| Material | Band gap (eV) |
|---|---|
| Cu2ZnGeSe4 | 1.63 |
| Ta2Ge | 0 |
| CoGeTe | 0.6 |
| La2NiGe3 | 0 |
| Eu2ZnGe2S6O | 2.35 |
| CuLa3GeS7 | 2.57 |